Some typical values of the bandgap are 0.4 eV for LiNiO2, 0 eV for NbNi2Sn, 0 eV for U3Ni3Sn4, 3.71 eV for Sr2NiTeO6, 0 eV for ThNi2Al3 and 0 eV for TiNi2Al.